Sb₅O₇I is a wide-gap material. Its band gap is 3.3 eV. Ho is metallic, so its band gap is 0 eV. Another example is HoVO₄, with a band gap of about 3.79 eV. Ho₃GaS₆ has a 3.03 eV band gap. What is the band gap of HoB₆? It has none, as it is a metal. HoCrO₃ possesses a band gap of 3.29 eV. Hg₅Tl₇ is metallic, so its band gap is 0 eV. Hg₄BiSe₂Cl₅ is a semiconductor with a band gap of 2.53 eV. Hg₂Nb₂O₇ is a semiconductor whose band gap is 1.8 eV. Hg₃Li is metallic, so its band gap is 0 eV.